TiN is a metallic conductor, and has no bandgap. How wide is the bandgap in Pb₂TiOF(SeO₃)₂Cl? It's approximately 3.34 eV. It takes approximately 3.18 eV to lift an electron across the bandgap of Ti0.993V0.007O2. TiIrSb exhibits a bandgap of 2.4 eV. Consider BaTi₂O₅, which has a bandgap of around 3.4 eV. For TiSnO₃, the bandgap is 1.82 eV. How wide is the bandgap in Cu₃TiO₄? It's 2.15 eV. For TiGe₂, the bandgap is zero. $E_g$(Pb0.67La0.22TiO3) = 3.26 eV. Ti0.625Mo0.375 is a metallic conductor, and has no bandgap.